Laboratory data

compound	value (lab-measured) [1e-6 1/K]
Ti (P6/mmm): Constant term a of the linear fit alpha_V = a + b*T (T in K) to the volumetric thermal expansion coefficient of omega-Ti held at 8.1 GPa; uncertainty 3.5e-6 1/K. It is the fit's intercept, to be used with b = 2.8e-8 1/K^2, not the coefficient at any measured temperature; positive means expansion on heating	6.5
LaNbO4 (I41/a, polycrystal, 99% dense): Mean linear thermal expansion coefficient of the tetragonal phase with 5% of Nb replaced by As, above its transition at 433 degC (measured up to 1000 degC)	8.7
SiC (F-43m, 4-layer polytype, in the basal plane, 300 K): Linear thermal expansion coefficient in the basal plane at 300 K of SiC with hexagonal 4H (P63mc) instead of zinc-blende stacking (the hexagonal phase's own value, not a difference)	2.282
SiC (F-43m, 6-layer polytype, along c, 300 K): Linear thermal expansion coefficient along c at 300 K of SiC with hexagonal 6H (P63mc) instead of zinc-blende stacking (the hexagonal phase's own value, not a difference)	2.255
Ti (P63/mmc, polycrystal, in the basal plane, 300 K): Linear thermal expansion coefficient along a of Ti after the change from hcp to the omega phase (P6/mmm), at 300 K and ambient pressure (hcp Ti from the same stock: 9.37e-6 1/K along a)	8.44
Ti (P63/mmc, polycrystal, 300 K): Volume thermal expansion coefficient of Ti after the change from hcp to omega (P6/mmm), at 300 K and ambient pressure (hcp Ti of the same material: 24.67e-6 1/K)	25.09